The gap is 0 eV for VN, 1.31 eV for MnV2O6, 3.85 eV for Mg3(VO4)2, 1.8 eV for CeVO4, 3.09 eV for Ba2V2O7, 2.4 eV for BiZn2VO6, 2.7 eV for Bi0.5Y0.5VO4, 2.25 eV for PbVO3Cl, 4.0 eV for Li4WO5 and 1.2 eV for WSe2.